For Sr3AlSb3, the gap is approximately 0.7 eV.

Au2Al has no gap: it is a metal.

What is the gap of Ga0.25Al0.75As? It is around 2.0 eV.

E_g(CuAlBr3Cl) = 4.39 eV.